## BaTi0.8Sn0.2O3 (Pm-3m, ceramic, cubic perovskite, 300 K)
Lab-measured results
unit cell: a = 4.03 Å

## Li8Nd7Ge10 (Cmmm, 200 K)
Lab-measured results
unit cell: a = 6.89 Å, b = 33.45 Å, c = 4.43 Å, 20.4 Å³ per atom

## BS (R-3m, powder, rhombohedral r-BS, hexagonal setting)
Lab-measured results
unit cell: a = 3.06 Å, c = 20.37 Å

## SmNi2Ge2 (I4/mmm, 295 K)
Lab-measured results
unit cell: a = 4.1 Å, c = 9.84 Å

## K2HgO2 (I4/mmm)
Lab-measured results
unit cell: a = 3.92 Å, c = 13.97 Å

## Pb0.4Sn0.4In0.2Te (Fm-3m, doped, cubic rocksalt, 300 K)
Lab-measured results
unit cell: a = 6.37 Å

## VCu3Se4 (P-43m, powder)
Lab-measured results
unit cell: a = 5.57 Å

## TlPH2O4 (P-1, 180 K)
Lab-measured results
unit cell: 13.0 Å³ per atom